Table 5. Band gap of some solids
Material	$E_g$ (eV)
FeSe2	0.9
CuFeO2	1.5
CdFe2O4	2.3
Sr2FeMoO6	0